| Material | Band gap (eV) |
|---|---|
| caesium bismuth telluride | 0.1 |
| Hg3Te2Cl2 | 2.63 |